K2ZnSe2 has a wider band gap (3.4 eV) than Zn0.9Mn0.1Ga2Se4 (2.34 eV).

Ba3Sc2Cu2Se2O5 possesses a band gap of 3.09 eV.

Another example is Cu3YSe3, with a band gap of around 0.88 eV.

E_g(CdTl2Se4) = 0.84 eV.

For Eu4O4Se3, the band gap is approximately 1.26 eV.

The valence and conduction bands of CsCdYSe3 are separated by 2.54 eV.

Ge(SeO3)2 is characterized by a band gap of about 5.27 eV.

What is the band gap of Ba2BiInSe5? It is approximately 1.4 eV.

Na3CuSnSe4 exhibits a band gap of approximately 2.07 eV.